HoFe0.5Cr0.5O3
Bandgap: 1.94 eV

FeAsSe
Bandgap: 0.6 eV

FePd3
Bandgap: 0 eV

UFe4P12
Bandgap: 0.05 eV

KFeS2
Bandgap: 0.35 eV

Fe
Bandgap: 0 eV